Values from experiment

Measurements on In1.02Pd2.1Cu0.88 (I4/mmm) yield a unit cell of a = 4.104 Å, c = 7.174 Å.
By experiment, one obtains for BaWO4 (I41/a) a unit cell of a = 5.61 Å, c = 12.71 Å.
By experiment, one obtains for C4H14Cl2CoN2O6 (P21/c, 120 K) a unit cell of b = 6.66 Å.
Measurements on NbGeIr (Pnma) yield a unit cell of a = 6.455 Å, b = 3.892 Å, c = 7.411 Å, 15.52 Å³ per atom.
By experiment, one obtains for H5C4NO4 (Pnma, 150 K) a unit cell of a = 14.474 Å, b = 6.003 Å, c = 6.363 Å, 9.87 Å³ per atom.
By experiment, one obtains for Ba2ThCu2S5 (C2/m, 100 K) a unit cell of 23.49 Å³ per atom.
By experiment, one obtains for SmIr2 (Fd-3m, powder) a unit cell of a = 7.575 Å.
By experiment, one obtains for Cu2H3ClO3 (P21/c) a unit cell of 10.45 Å³ per atom.
By experiment, one obtains for HfSn (P213) a unit cell of a = 5.594 Å, 21.88 Å³ per atom.
By experiment, one obtains for Pb0.996S0.966I0.038 (Fm-3m, film) a unit cell of a = 5.938 Å.
Measurements on CuBr (F-43m) yield a unit cell of a = 5.695 Å.
By experiment, one obtains for SrF2 (Fm-3m) a unit cell of a = 5.713 Å, 15.54 Å³ per atom.